| Compound | $E_g$ (eV) |
|---|---|
| germanium telluride (GeTe) | 0.7 |
| HfS1.81Te0.19 | 0.88 |
| CsCuTeS3 | 2.15 |
| Cd0.2945Hg0.7055Te | 0.22 |
| potassium hexabromotellurate(IV) | 2.17 |
| CsZnHoTe3 | 2.12 |